Laboratory data

[measured] Cu2O (Pn-3m, 6 K): Lowest (most negative) mode Grüneisen parameter, -dln(frequency)/dlnV, among the measured zone-centre phonons of Cu2O under hydrostatic pressure up to 8.5 GPa at 6 K; negative means the mode softens on compression: value = -3.4 1
[measured] InP (F-43m, 295 K): Pressure derivative dB/dP of the bulk modulus of zinc-blende InP at zero pressure and room temperature (±0.2; positive means stiffening under compression), from a Murnaghan fit to the volume measured up to 10.8 GPa: value = 4 1